How wide is the gap in UFe4P12? It's about 0.05 eV. AgFeSe2 and FeZnMo3O8 have gaps of 0.23 and 1.2 eV, respectively. Fe3Al is a metal (E_g = 0 eV). CaF2 is an insulator. Its gap is about 12.0 eV. Pb2Ti4O9F2 is a semiconductor whose gap is approximately 3.0 eV. PrSF is known to have a gap of around 2.6 eV. The gap of RbF is around 10.3 eV. The gap of AgF is about 2.8 eV. What is the gap of NaF? It is about 11.5 eV.